Experimental results

| compound | melting point [K], measured |
|---|---|
| Ca2Pb (Pnma) | 1478 |
| NaCNO (R3m) | 823 |
| LiInS2 (Pna21) | 1273 |
| AlPt3 (Pm-3m) | 1829 |
| LaBr3 (P63/m) | 1056 |
| AlBr3 (P21/c) | 371 |
| Ba2As2Se5 (P21, powder) | 995 |
| ThN (Fm-3m) | 3083 |
| RbCl (Fm-3m) | 988.1 |
| TlInSe2 (I4/mcm) | 1023 |
| KMgF3 (Pm-3m) | 1343 |
| Tm26Ru8In9 (P4/mbm, polycrystal) | 1390 |
| InI (Cmcm) | 638 |
| SrCdGeS4 (Ama2) | 1260 |
| ZrB2 (P6/mmm, polycrystal) | 3546 |
| Lu3Al5O12 (Ia-3d) | 2283 |
| NaGd(WO4)2 (I41/a) | 1526 |
| Sc (Im-3m) | 1814 |
| BaF2 (Fm-3m) | 1641 |
| YbGa2 (P63/mmc) | 1373 |
| Co(ReO4)2 (P-3) | 1089 |
| CrPtGe (P63/mmc, polycrystal) | 1332 |
| Ga2PbS4 (Fddd) | 1163 |
| SnSe (Cmcm) | 1135 |